rubidium tetrachloroaurate(III) (RbAuCl4)
Band gap: 2.37 eV

gadolinium sesquichloride
Band gap: 0.85 eV

Hg3S2Cl2
Band gap: 2.56 eV

RbZn2BO3Cl2
Band gap: 6.26 eV